Task: give the experimental result for Fe2Pb3WO9 (Pm-3m, 300 K).
Answer: unit cell a = 3.98 Å

Task: give the experimental result for Gd2CoSi2 (C2/m).
Answer: unit cell a = 10.56 Å, b = 4.16 Å, c = 10.08 Å

Task: give the experimental result for Mg0.9995Ti0.9995Cr0.001O3 (R-3).
Answer: unit cell a = 5.05 Å, c = 13.9 Å

Task: give the experimental result for C9H8O4S (P-1, 296 K).
Answer: unit cell 10.6 Å³ per atom

Task: give the experimental result for C32H21N10 (P-1, 293 K).
Answer: unit cell a = 7.54 Å, b = 8.01 Å, c = 13.34 Å

Task: give the experimental result for Mn3CoSi0.025Ge0.975 (P213, 295 K).
Answer: unit cell a = 6.39 Å

Task: give the experimental result for LuB4 (P4/mbm).
Answer: unit cell a = 7.04 Å, c = 3.97 Å

Q: What unit cell has been measured for AgHoMo2O8 (I-4)?
A: a = 5.22 Å, c = 11.44 Å.

Task: give the experimental result for CsYSe2O6 (Pa-3, 298 K).
Answer: unit cell a = 8.81 Å, 17.1 Å³ per atom

Q: What unit cell has been measured for HC2F (C2/c, 233 K)?
A: 11.6 Å³ per atom.

Q: What unit cell has been measured for LiInSi2O6 (C2/c)?
A: 11.2 Å³ per atom.

Task: give the experimental result for Zr0.753Hf0.247SiO4 (I41/amd).
Answer: unit cell a = 6.59 Å, c = 5.98 Å